The forbidden gap of Na₃Cu₄S₄ is 0 eV, as it is metallic. NaBi₃O₄Cl₂ has a 3.04 eV forbidden gap. The forbidden gap is 4.84 eV in Rb₃Na(MoO₄)₂, against 2.85 eV in Na₄MgSi₂Se₆. What is the forbidden gap of Na₃In₂P₃? It is approximately 1.27 eV. Na₃Si₁₇ is metallic, so its forbidden gap is 0 eV.